How wide is the energy gap in LaCrO3? It's about 3.21 eV.

How wide is the energy gap in Cu3NaSn2O6? It's approximately 2.2 eV.

With an energy gap of about 8.7 eV, Mg2SiO4 is an insulator.

Li2GeO3 exhibits an energy gap of 6.0 eV.